The band gap of UMn₂ is 0 eV, as it is metallic.

USb₂ is a metallic conductor, and has no band gap.

URuAl has no band gap: it is a metal.

UO₂'s band gap is approximately 2.1 eV.

The band gap of U is 0 eV, as it is metallic.

The conduction band of Hg₃Te₂UCl₆ lies about 2.6 eV above its valence band.

What is the band gap of UCoGa? It has none, as it is a metal.

For U₃Sb₄Co₃, the band gap is zero.

UCu₂Si₂ has a band gap of 0 eV. It is a metal.

UGa₅Ni has no band gap: it is a metal.